Cd₄GeS₆ is a semiconductor with a band gap of about 2.52 eV.

For Eu(CdP)₂, the band gap is 1.23 eV.